Cadmium pyrotantalate ($E_g$ = 3.35 eV) is a wide-gap material. Consider LiNb0.3Ta0.7O3, which has a band gap of 4.09 eV. The valence and conduction bands of silver aluminate (AgAlO2) are separated by approximately 2.95 eV. Trinickel bis(orthophosphate) ($E_g$ = 4.74 eV) is a wide-gap material. Sodium indate (NaInO2) is a wide-gap material. Its band gap is 3.9 eV. Ba2B5O9Cl is an insulator whose band gap is about 6.56 eV. LuFe2O4 possesses a band gap of 0.5 eV. $E_g$(GaInO3) = 3.3 eV. Consider cadmium tellurite, which has a band gap of about 3.9 eV. What is the band gap of BiOBr0.125I0.875? It is around 1.75 eV.